LaRhSi
Gap: 0 eV

NpRh2Sn
Gap: 0 eV

U3Sb4Rh3
Gap: 0 eV

Bi3Rh
Gap: 0 eV

LiRh
Gap: 0 eV

NpRh3
Gap: 0 eV

Rh2Y3
Gap: 0 eV

Rh2Ga9
Gap: 0 eV

CeRh3B2
Gap: 0 eV

Rh3Y
Gap: 0 eV